YRu4P12 is a metallic conductor, and has no band gap.

How wide is the band gap in Ba2YInTe5? It's 1.36 eV.